BaPd(IO3)4 exhibits a forbidden gap of 1.97 eV. SbTeI possesses a forbidden gap of approximately 1.28 eV.